The conduction band of Pr4Se3O4 lies 1.87 eV above its valence band. For Pm, the forbidden gap is zero. LaPd3 is a metal (Eg = 0 eV). For V3Pd, the forbidden gap is zero.